Some typical values of the forbidden gap are 0 eV for RuO₂, 0 eV for ZrRuP, 0.9 eV for RuSe₂ and 0 eV for URuAl.